Band-gap energy
- CuIr2S4: 0.15 eV
- CuInS0.4Se1.6: 0.99 eV
- SrCu2As2: 0 eV
- Cu2.05Mn0.98Sn0.99Se4: 1.21 eV
- Cu2SiS3: 2.56 eV
- YbCuAl: 0 eV
- Ba2ZnCu2(SeO)2: 2.22 eV
- Cu0.7Zn0.3: 0 eV
- Cu3AsSe4 (I-42m): 0.88 eV
- LaNi3Cu2: 0 eV